Table 4. Band gap of some solids
Material	E_g (eV)
Cd3P2	0.55
Zn3P2	1.5
GaPO4	7.1
W3P	0
NbPRh	0
YbFe4P12	0